CsYSiS₄
Forbidden gap: 3.8 eV

CsAgPSe₃
Forbidden gap: 2.55 eV

cesium cadmium chloride (CsCdCl₃)
Forbidden gap: 4.75 eV

caesium magnesium chloride (CsMgCl₃)
Forbidden gap: 8.5 eV

Cs₂NaScI₆
Forbidden gap: 3.1 eV

Cs₂CdGe₃Se₈
Forbidden gap: 2.49 eV